GaAs0.2Sb0.8 exhibits a band gap of 0.68 eV.

V3Sb is a metal (Eg = 0 eV).

U3Sb4Rh3 is a metallic conductor, and has no band gap.

PtSb2 possesses a band gap of 0.1 eV.